Researchers measured MnAlCu2 (Fm-3m, 300 K) and found that its Young's modulus is 132.2 GPa.

Researchers measured Ta3.05Ti4.95O0.02 (Im-3m) and found that its Young's modulus is 67 GPa.

When Al2Cu (I4/mcm) is measured, the Young's modulus is 110 GPa.

When Pt0.909Rh0.091 (Fm-3m) is measured, the Young's modulus is 172.4 GPa.

When Y2O3 (Ia-3, polycrystal, 99.99% dense) is measured, the Young's modulus is 176.2 GPa.

When Re (P63/mmc) is measured, the Young's modulus is 461.1 GPa.

When Ni3.04Al0.88Ta0.08 (Pm-3m, 5 K) is measured, the Young's modulus is 216 GPa.

Researchers measured UO2 (Fm-3m) and found that its Young's modulus is 221 GPa.

When BN (F-43m, nanostructure) is measured, the Young's modulus is 961 GPa.

Researchers measured TiMn2 (P63/mmc) and found that its Young's modulus is 217 GPa.

Researchers measured NiAl (Pm-3m) and found that its Young's modulus is 183.1 GPa.

When Fe0.971Ni0.029 (Im-3m) is measured, the Young's modulus is 194 GPa.

Researchers measured Ti2AlC (P63/mmc, polycrystal) and found that its Young's modulus is 278 GPa.

When Tm2O3 (Ia-3, polycrystal) is measured, the Young's modulus is 185 GPa.

Researchers measured Ho2O3 (Ia-3, polycrystal) and found that its Young's modulus is 169.4 GPa.

When YbAl3 (Pm-3m, polycrystal, 295 K) is measured, the Young's modulus is 174 GPa.

When Ti4AlN3 (P63/mmc, polycrystal, 295 K) is measured, the Young's modulus is 310 GPa.

Researchers measured SnGa6Te10 (P3121, polycrystal, 97% dense, 298 K) and found that its Young's modulus is 36.7 GPa.

Researchers measured NbC0.87 (Fm-3m, 298 K) and found that its Young's modulus is 438 GPa.

Researchers measured Ce (Fm-3m) and found that its Young's modulus is 33.6 GPa.

When In0.96Ag3.04 (P63/mmc, 303 K) is measured, the Young's modulus is 82.3 GPa.

When Ta0.976W0.024 (Im-3m) is measured, the Young's modulus is 176 GPa.

When Ta0.78V0.22C (Fm-3m) is measured, the Young's modulus is 470 GPa.

Researchers measured Ba2YCu3O7 (Pmmm, powder, 0 K) and found that its Young's modulus is 157.9 GPa.

When Fe1.038Ni2.962 (Fm-3m) is measured, the Young's modulus is 206 GPa.

Researchers measured BiCuSeO (P4/nmm, powder, 300 K) and found that its Young's modulus is 78.8 GPa.

Researchers measured CrCoNi (Fm-3m) and found that its Young's modulus is 234 GPa.

When Sc2O3 (Ia-3, powder) is measured, the Young's modulus is 229 GPa.

Researchers measured Sm2SrAl2O7 (I4/mmm, polycrystal, 94.8% dense) and found that its Young's modulus is 252.3 GPa.

When TiC0.14N0.77 (Fm-3m, 290 K) is measured, the Young's modulus is 410 GPa.

When Ta0.58Fe0.42 (R-3m) is measured, the Young's modulus is 250 GPa.

Researchers measured C (Fd-3m) and found that its Young's modulus is 1143 GPa.